| formula | bulk modulus [GPa], measured |
|---|---|
| LaAgSb2 (P4/nmm, powder, tetragonal ZrCuSiAs-type, 300 K) | 67.5 |
| Li2IrO3 (C2/m) | 106 |
| Ca5Al2Sb6 (Pbam, polycrystal, 300 K) | 39.4 |
| B4C (R-3m, rhombohedral boron carbide) | 243 |
| RbF (Fm-3m, 295 K) | 27.7 |
| Al1.002Fe0.003HO2 (Pnma, 300 K) | 143 |
| BaFBr (P4/nmm) | 42.5 |
| MgSiO3 (R-3, ilmenite) | 212 |